Hg₄BiSe₂Cl₅ exhibits a bandgap of 2.53 eV.

The bandgap of Al0.66In1.34Se3 is 2.2 eV.

GaSe is a semiconductor with a bandgap of about 2.05 eV.

It takes 2.89 eV to lift an electron across the bandgap of NaInS1.5Se0.5.

Ge(SeO₃)₂ has a wider bandgap (5.27 eV) than Tl₄PbSe₃ (0.34 eV).